With a band gap of 0.79 eV, Ba3Sn0.87Bi2.13Se8 is a semiconductor. AgBi(PS3)2 (Eg = 1.7 eV) is a semiconductor. Zr3Bi is metallic, so its band gap is 0 eV. Lu2O2Bi is a metallic conductor, and has no band gap.